The valence and conduction bands of Li2HfTeO6 are separated by 3.98 eV. How wide is the band gap in Na3BiO4? It's 2.61 eV. The accepted value for the band gap of Bi2YO4Cl is 2.5 eV. It takes 3.85 eV to lift an electron across the band gap of BaLa4Ti4O15. Pb2Nb2Se4O15 is characterized by a band gap of about 3.15 eV. It takes about 1.9 eV to lift an electron across the band gap of NdZnAsO.